Experimental results

As measured, VH4O2F3 (P21/c, 100 K) is found to have a unit cell of 9.5 Å³ per atom. As measured, Zn3As2O8 (P21/c) is found to have a unit cell of 13.2 Å³ per atom.